LaBi2ClO4 is a semiconductor with a bandgap of approximately 2.79 eV.

It takes about 1.4 eV to lift an electron across the bandgap of CuTeCl.

Pb4SCl6 has a wider bandgap (2.5 eV) than Cs2WO1.3Cl4.7 (1.35 eV).